compound, source, unit cell
"Tm2CrFeO6 (Pnma, 300 K)", lab-measured, "a = 5.54 Å, b = 7.55 Å, c = 5.23 Å"
Sr2NCl0.49Br0.51 (R-3m), lab-measured, "a = 3.91 Å, c = 21.43 Å"
PrSF (P4/nmm), lab-measured, "a = 3.96 Å, c = 6.93 Å, 18.1 Å³ per atom"
"NbO2 (I41/a, powder)", lab-measured, "a = 13.7 Å, c = 5.99 Å"
"PrRh2B2C (I4/mmm, polycrystal)", lab-measured, "a = 3.85 Å, c = 10.26 Å"
Ge0.3Sn0.7Te (Fm-3m), lab-measured, a = 6.23 Å
"Tl (P63/mmc, 297 K)", lab-measured, "a = 3.46 Å, c = 5.53 Å, 28.6 Å³ per atom"
CeRhIn5 (P4/mmm), lab-measured, "a = 4.65 Å, c = 7.54 Å"
"C8H10ClN3O (P-1, 150 K)", lab-measured, 10.1 Å³ per atom
"In3Ru (P42/mnm, powder)", lab-measured, "a = 7 Å, c = 7.24 Å"
LaAl4Co (Pmma), lab-measured, "a = 7.7 Å, b = 4.08 Å, c = 7.02 Å, 18.4 Å³ per atom"
Ti0.75V0.25S (P63/mmc), lab-measured, "a = 3.35 Å, c = 6.09 Å"
Mg6Cu16Si7 (Fm-3m), lab-measured, "a = 11.65 Å, 13.6 Å³ per atom"
"CrSBr (Pmmn, 294 K)", lab-measured, "a = 3.5 Å, b = 4.76 Å, c = 7.96 Å"
Os7C19SO19 (P21), lab-measured, 16.3 Å³ per atom
"BaCa4Co2N4 (P4/ncc, 295 K)", lab-measured, "a = 8.34 Å, c = 12.22 Å, 19.3 Å³ per atom"
"YNiAl3 (Pnma, polycrystal)", lab-measured, a = 8.15 Å
"Na2PdSe2O8 (P-1, 193 K)", lab-measured, 14.8 Å³ per atom
"HfFeSi (Pnma, powder)", lab-measured, b = 3.92 Å
Cs2LiMnC6N6 (Fm-3m), lab-measured, "a = 10.67 Å, 19.0 Å³ per atom"
"C46H54Si2 (P-1, 123 K)", lab-measured, "a = 8.03 Å, b = 8.43 Å, c = 16.36 Å"
CuWO4 (P-1), lab-measured, 11.0 Å³ per atom
"CaV2O6 (C2/m, powder)", lab-measured, "a = 10.05 Å, b = 3.67 Å, c = 7.03 Å"
"NaSn2 (C2/m, 150 K)", lab-measured, "a = 13.39 Å, b = 6.85 Å, c = 15.49 Å"
CdNi (Fd-3m), lab-measured, "a = 11.39 Å, 15.4 Å³ per atom"
GdPd (Cmcm), lab-measured, "a = 3.74 Å, b = 10.55 Å, c = 4.55 Å, 22.4 Å³ per atom"
"La0.67Sr0.33MnO3 (R-3c, ceramic, rhombohedral perovskite, hexagonal setting, 300 K)", lab-measured, "a = 5.49 Å, c = 13.35 Å"
"RbUF6 (C2/m, powder, 298 K)", lab-measured, b = 8.06 Å
Pd3Pb (Pm-3m), lab-measured, a = 4.04 Å
"ZrO2 (P21/c, monoclinic (baddeleyite))", lab-measured, "a = 5.14 Å, b = 5.21 Å"
YNi4Ga (P6/mmm), lab-measured, "a = 4.92 Å, c = 4.04 Å"
VBiPb2O6 (Pc), lab-measured, 16.4 Å³ per atom